Measured properties

C2H5NO2 (P31, 298.15 K) | measured | heat capacity 96.16 J/(mol K)
Pb (Fm-3m, 298.15 K) | measured | heat capacity 26.4 J/(mol K)
KTa0.63Nb0.37O3 (Pm-3m, 303.15 K) | measured | heat capacity 101.2 J/(mol K)
CsOH (Cmcm, 298.15 K) | measured | heat capacity 69.93 J/(mol K)